| Material | Band gap (eV) |
|---|---|
| copper manganese tin sulfide | 1.59 |
| manganese chromite (MnCr2O4) | 2.5 |
| Zn0.88Mn0.12Te | 2.32 |
| Tl2Mn2O7 | 1.6 |